The bandgap is 4.15 eV for CsPbCO₃F, 3.7 eV for BaTi₄O₉, 1.8 eV for NiCr₂O₄ and 1.2 eV for GdMnO₃.